- PbIn6Te10 (P3221, optical absorption, 295 K): band gap (measured) 0.88 eV
- GaSe (P-6m2, few layer, 2 layers, two tetralayers, STS, 77 K): band gap (measured) 3.0 eV
- Zn0.951Cu0.0141S (F-43m, nanostructure, optical absorption): band gap (measured) 3.64 eV
- Ti0.995V0.005O2 (I41/amd, diffuse reflectance): band gap (measured) 3.21 eV
- PbSbO2I (I4/mmm, UV/Vis diffuse reflectance): band gap (measured) 2.48 eV
- RuSi0.5Ge0.5 (P213, electrical transport): band gap (measured) 0.2 eV
- As0.72P0.28 (Cmce, orthorhombic black phosphorus type, diffuse reflectance infrared spectroscopy): band gap (measured) 0.17 eV
- EuHgSnS4 (Ama2, UV-vis-NIR diffuse reflectance): band gap (measured) 2.14 eV
- ZnFe2O4 (Fd-3m, film, UV-vis absorption): band gap (measured) 1.9 eV
- Hg0.847Cd0.153Se (F-43m, infrared transmission, 5 K): band gap (measured) 0.03 eV
- Ti0.985P0.015O2 (I41/amd, film, UV-vis transmission): band gap (measured) 3.36 eV
- VCu3S4 (P-43m, powder, optical spectroscopy): band gap (measured) 1.55 eV